Cd0.2995Hg0.7005Te
Band gap: 0.23 eV

Ta₃Pd₃Te₁₄
Band gap: 0 eV

Li₂GeTeO₆
Band gap: 4.65 eV

YbTe
Band gap: 1.8 eV

VAl(TeO₄)₂
Band gap: 2.9 eV

NdTe₂
Band gap: 0.48 eV

Sb₂Te₃
Band gap: 0.3 eV

CuTe₂
Band gap: 0 eV

PbTb₂Te₄
Band gap: 0.49 eV

Tl₂Te₃
Band gap: 0.7 eV